Experimental results

formula	unit cell (experimental)
Ca19Ag8N7 (Fm-3m)	a = 14.744 Å, 23.57 Å³ per atom
BiOBr0.375I0.625 (P4/nmm)	a = 3.966 Å, c = 8.915 Å
K1.7Fe4O7H0.3 (P-31m, 298 K)	a = 5.184 Å, c = 6.93 Å
La5Re3FeO16 (P-1, powder)	c = 10.19 Å
C5HN7 (P21/c, 100 K)	13.26 Å³ per atom
TiNb (Im-3m)	a = 3.278 Å
CdP4 (P21/c)	20.67 Å³ per atom
ErHCl (R-3m)	a = 3.705 Å, c = 27.188 Å, 17.95 Å³ per atom
GdNi9In2 (P4/mbm)	a = 8.232 Å, c = 4.834 Å
Ba0.75Ca0.25TiO3 (P4mm)	a = 3.958 Å, c = 3.999 Å
Ho2Be2SiO7 (P-421m)	a = 7.288 Å, c = 4.754 Å, 10.52 Å³ per atom
NdNi9Si4 (I4/mcm, powder)	a = 7.836 Å
C2HO3N (P21, 293 K)	10.94 Å³ per atom
Fe2P2O7 (P1)	11.15 Å³ per atom
Cu4As2O9 (Pnma)	a = 8.253 Å, b = 6.412 Å, c = 13.789 Å, 12.16 Å³ per atom
C8H4O4Sn (C2, 293 K)	11.59 Å³ per atom